Consider CoP3, which has a band gap of 0.43 eV. Take the band gap of Li2Co(WO4)2 to be about 2.96 eV. The band gap of CoSc is 0 eV, as it is metallic. For Pd0.5Co0.5, the band gap is zero. Co2O3 exhibits a band gap of around 1.8 eV. The accepted value for the band gap of CoAs2 is 0.35 eV. CoCr2O4 possesses a band gap of around 2.5 eV. For YGa5Co, the band gap is zero. ZnFe4CoO8 is a semiconductor with a band gap of 1.31 eV. CoGe2 is metallic, so its band gap is 0 eV.